[lab-measured] Sb2Te3 (R-3m): Mean force constant of the Sb atoms at low temperature with 60% of the Te replaced by Se (Sb2Te1.2Se1.8), uncertainty 5 N/m; pure Sb2Te3 has 72 N/m in the same study: value = 93 N/m